| Material | Energy gap (eV) |
|---|---|
| Ag₅IO₆ | 1.4 |
| DyOCl | 5.72 |